Experimental results

As measured, ZrBr2.87 (P63/mcm) is found to have a unit cell of c = 6.324 Å. C12H14CoN4O6 (P-1, 273 K) was studied experimentally, and its unit cell equals 9.93 Å³ per atom. V2O5 (P21/m, powder, beta, monoclinic high-pressure polymorph) was studied experimentally, and its unit cell equals a = 7.114 Å. Y2TiAl3 (R-3m, powder, 295 K) was studied experimentally, and its unit cell equals c = 13.53 Å. As measured, ScNiSb (F-43m, powder, half-Heusler, MgAgAs type, 300 K) is found to have a unit cell of a = 6.076 Å. PrIr2Zn20 (Fd-3m, cubic CeCr2Al20-type) was studied experimentally, and its unit cell equals a = 14.273 Å. As measured, Na4Si23 (Pm-3n) is found to have a unit cell of a = 10.198 Å, 19.64 Å³ per atom. Mg0.94Ni0.06Ta2O6 (P42/mnm) was studied experimentally, and its unit cell equals c = 9.206 Å. As measured, H16PtC6N2Cl2O2 (P21/c, 120 K) is found to have a unit cell of 9.72 Å³ per atom. Ge2N2O (Cmc21) was studied experimentally, and its unit cell equals a = 9.312 Å, b = 5.755 Å, c = 5.105 Å, 13.68 Å³ per atom. As measured, PC6F15 (R-3, 100 K) is found to have a unit cell of a = 13.459 Å, c = 10.811 Å, 12.85 Å³ per atom. Eu2Ge (Pnma) was studied experimentally, and its unit cell equals a = 7.869 Å, b = 5.077 Å, c = 9.416 Å, 31.35 Å³ per atom. As measured, TiBr2 (P-3m1) is found to have a unit cell of c = 6.49 Å. As measured, C3H8PO5N (P21/c, 293 K) is found to have a unit cell of 9.14 Å³ per atom. As measured, C18H16IS8 (P-1, 293 K) is found to have a unit cell of 12.78 Å³ per atom. As measured, SmFe0.2Cr0.8O3 (Pnma, orthorhombic perovskite, Pnma setting) is found to have a unit cell of a = 5.488 Å, b = 7.639 Å, c = 5.368 Å.